Table 5. Band gap of some solids
Material	Eg (eV)
NbAs	0
NbN	0
NbNi₂Sn	0
Pb₃MgNb₂O₉	3.41
NbS₂Cl₂	1.89
CuNbN₂	1.3